It takes around 2.47 eV to lift an electron across the energy gap of Cs3Bi1.2Sb0.8Br9.

The accepted value for the energy gap of CrSb2 is 0.16 eV.